Experimental results

formula & method & unit cell \\
\hline
Ba5Fe5O14 (Cmcm) & experiment & a = 5.761 Å, b = 9.979 Å, c = 24.347 Å, 14.58 Å³ per atom \\
RbAg3S2 (C2/m, powder) & experiment & a = 16.13 Å, b = 4.306 Å, c = 8.77 Å \\
Ba5Ta2Nb2O15 (P-3m1, 298 K) & experiment & a = 5.795 Å, c = 11.803 Å \\
TiHgO3 (R-3c) & experiment & a = 5.378 Å, c = 13.604 Å \\
Lu3Ni2In4 (P-6, powder) & experiment & a = 7.652 Å, c = 3.651 Å \\
RhSbS (P213) & experiment & a = 6.028 Å \\
Ba7Ge39 (Cmc21, 295 K) & experiment & a = 29.573 Å, b = 11.223 Å, c = 12.799 Å, 23.09 Å³ per atom \\
Os3C9Se2O9 (P-1) & experiment & 17.83 Å³ per atom \\